Cu2ZnSn0.3Ge0.7S4
Forbidden gap: 1.98 eV

CsCuTeS3
Forbidden gap: 2.15 eV

CuTh2
Forbidden gap: 0 eV

Cu3HoS3
Forbidden gap: 1.65 eV

CuYO2
Forbidden gap: 3.5 eV

K2Cu2ThS4
Forbidden gap: 2.17 eV

Ti2CuS4
Forbidden gap: 0 eV

copper cobalt sulfide
Forbidden gap: 0 eV

Cu2.03Zn1.04Ge0.66Si0.31Se4
Forbidden gap: 1.47 eV

copper aluminium diselenide
Forbidden gap: 2.67 eV